Table 3. Band gap of some solids
Material	Eg (eV)
SnS1.25Se0.75	1.71
Nd2SO2	4.28
CuLaPbS3	1.5
Li0.6Ag0.4GaS2	3.4
Ba2Cd2Cu2S5	2.21
Mg2SnS4	2.05
Zn0.05Cd0.95S	2.48
Rb4GeP4S12	3.0
Pb2GeS4	2.29
La4InSbS9	2.07